MnZn(GeN2)2 is characterized by a bandgap of approximately 2.6 eV.

ZnRh2O4 possesses a bandgap of 2.2 eV.

For Ru2YZn20, the bandgap is zero.

ZnTa2O6 exhibits a bandgap of 4.36 eV.